URhGa (P-62m, hexagonal ZrNiAl-type, 2 K) | measured | saturation moment per atom 0.3667 μB